| Compound | Band gap (eV) |
|---|---|
| NbMo6S8 | 0 |
| Nb0.6Ru0.4 | 0 |
| FeNbO4 | 2.05 |
| Sr2CrNbO6 | 2.36 |
| NbNi2Al | 0 |
| LaNbO4 | 4.35 |